Laboratory data

- C2HO4N3 (P21/c, 150 K): unit cell (measured) 11.65 Å³ per atom
- Ba0.9Sr0.1Ti0.9Sn0.1O3 (Pm-3m, cubic perovskite, 300 K): unit cell (measured) a = 4.008 Å
- Tb3AlN0.94O0.055 (Pm-3m): unit cell (measured) a = 4.782 Å
- KTa0.67Nb0.33O3 (Pm-3m): unit cell (measured) a = 3.992 Å
- TeIr (P63/mmc): unit cell (measured) a = 3.939 Å, c = 5.386 Å, 18.09 Å³ per atom
- SrGa2Te4 (Cccm): unit cell (measured) a = 6.74 Å, b = 11.621 Å, c = 11.634 Å, 32.54 Å³ per atom
- Ta2Co3Ga (P63/mmc): unit cell (measured) c = 7.869 Å
- CaSi2O5 (C2/c, monoclinic titanite A2/a, A2/a setting): unit cell (measured) c = 6.342 Å
- NiTe2 (P-3m1, powder, 295 K): unit cell (measured) a = 3.855 Å, c = 5.267 Å
- NaRhF6 (R-3, powder): unit cell (measured) a = 5.24 Å, c = 14.62 Å
- CsMnTe2 (I-4m2, powder): unit cell (measured) a = 4.571 Å
- EuVO4 (I41/amd, powder): unit cell (measured) c = 6.356 Å
- BaSrTi2O6 (Pm-3m): unit cell (measured) a = 3.954 Å
- HgCl (I4/mmm): unit cell (measured) a = 4.47 Å, c = 10.88 Å
- YMn6Sn6 (P6/mmm): unit cell (measured) a = 5.535 Å, c = 9.03 Å
- Lu2O3 (I213): unit cell (measured) a = 10.39 Å, 14.02 Å³ per atom
- MgGeO3 (C2/c, powder, 298 K): unit cell (measured) a = 9.604 Å, b = 8.937 Å, c = 5.16 Å
- U2Rh2Sn (P4/mbm): unit cell (measured) c = 3.635 Å
- Mo0.810Zr0.034B2 (P6/mmm): unit cell (measured) a = 3.045 Å, c = 3.159 Å
- TiN (Fm-3m): unit cell (measured) a = 4.32 Å, 10.08 Å³ per atom
- BaEu2PdO5 (P4/mbm): unit cell (measured) a = 6.636 Å, c = 5.885 Å, 14.40 Å³ per atom
- Gd2Ni7 (P63/mmc, powder, hexagonal 2H, Ce2Ni7-type): unit cell (measured) a = 4.962 Å, c = 24.23 Å
- Na3SbS3 (P213, 123 K): unit cell (measured) a = 8.642 Å
- Sr2SnSe5 (P21212, 293 K): unit cell (measured) a = 12.028 Å, b = 16.541 Å, c = 8.611 Å, 26.77 Å³ per atom